CeAuSb2 has no bandgap: it is a metal.

USb is a metallic conductor, and has no bandgap.

Cs2Sb2Sn3S10 is a semiconductor whose bandgap is around 2.34 eV.

Eg(HgSb4S8) = 1.68 eV.

EuRu4Sb12 is a metallic conductor, and has no bandgap.

It takes 1.06 eV to lift an electron across the bandgap of CuSbPbS1.5Se1.5.